Measured properties

- NaCl (Fm-3m, polycrystal, 300 K): Cell volume of rock-salt NaCl at 11.73 GPa and 300 K relative to that at ambient pressure, V/V0 (below 1 is contraction); pressure derived from simultaneously measured sound speeds and density: value (measured) 0.7702 1
- Ni (Fm-3m): Pressure derivative of the bulk modulus K0' = dK/dP at zero pressure (positive: stiffens under pressure), from a Vinet fit to the room-temperature volume of fcc Ni over 0-156 GPa, with V0 = 10.940 A^3/atom and K0 = 176.7 GPa: value (measured) 5.23 1
- SiO2 (P3221, 40 K): Largest principal g factor of the unpaired electron of the E'4 centre (one hydrogen atom in an oxygen vacancy) in alpha-quartz at 40 K: value (measured) 2.0016 1
- TaNO (P21/c, powder): Pressure derivative of the bulk modulus, K0' = dK/dP, of baddeleyite-type beta-TaON (positive means stiffening under compression; uncertainty 1.5), from a third-order Birch-Murnaghan fit (K0 = 328 GPa) to the cell volume up to about 20 GPa at room temperature: value (measured) 4.3 1
- PdTe2 (P-3m1, powder): Pressure derivative B0' of the bulk modulus (positive means stiffening on compression), from a Birch-Murnaghan fit to the unit-cell volume below 8 GPa at room temperature (helium medium, B0 = 59 GPa): value (measured) 7 1
- MgO (Fm-3m, powder, B1 halite (rocksalt)): K' with KT0 fixed to 160.2 GPa, earlier static compression to 52 GPa: value (measured) 3.99 1
- NbC (Fm-3m, 295 K): Pressure derivative of the isothermal bulk modulus of NbC, dB/dP at zero pressure (positive means stiffer under compression), from room-temperature compression up to 38.0 GPa; uncertainty 1.5, fitted together with B0 = 281(6) GPa: value (measured) 6.2 1
- Al (Fm-3m): Volume size factor of Cu dissolved in fcc Al, (1/V)(dV/dx): the relative change in volume per atom per unit atomic fraction x of Cu, in the dilute solid solution; negative means that the lattice contracts: value (measured) -0.378 1